Values from experiment

[measured] Cu3Pd0.989N (Pm-3m): unit cell = a = 3.854 Å
[measured] Mo7H20C6N2O23 (P2/c, 120 K): unit cell = 10.45 Å³ per atom
[measured] Al0.912Ge0.108Ni0.98 (Pm-3m): unit cell = a = 2.887 Å
[measured] CeCuSb2 (P4/nmm, tetragonal ZrCuSi2-type): unit cell = a = 4.337 Å, c = 10.233 Å
[measured] Cs4PbBr6 (R-3c, powder, trigonal zero-dimensional halide, hexagonal setting, 298 K): unit cell = a = 13.719 Å, c = 17.308 Å
[measured] MgCu2SiS4 (Pmn21, 293 K): unit cell = a = 7.563 Å, b = 6.448 Å, c = 6.179 Å, 18.83 Å³ per atom
[measured] Sr2NbInO6 (P21/c): unit cell = 13.36 Å³ per atom
[measured] CeCu2Si0.282Ge1.718 (I4/mmm, 27 K): unit cell = a = 4.118 Å, c = 10.069 Å